VN0.80 is a metal, with no band gap. CH6BF4N3 ($E_g$ = 6.42 eV) is an insulator. CaMg1.42Zn0.58N2 ($E_g$ = 2.8 eV) is a semiconductor. Ta2N is metallic, so its band gap is 0 eV. BN (hexagonal)'s band gap is 5.96 eV. With a band gap of around 1.8 eV, Hf3N4 is a semiconductor. CuTaN2 has a band gap of 1.5 eV. It takes 2.91 eV to lift an electron across the band gap of C20H6F12N2S2. The conduction band of Ga0.999Eu0.001N lies 3.39 eV above its valence band. The valence and conduction bands of Zn2NCl are separated by approximately 3.21 eV.